Cu₂BaGeS₄
Band gap: 2.49 eV

PbGa₂GeS₆
Band gap: 2.37 eV

Sr₃GeOS₄
Band gap: 4.1 eV

Cs₂SnGeBr₆
Band gap: 1.9 eV

GePt
Band gap: 0 eV

Pb₂GeSe₄
Band gap: 1.42 eV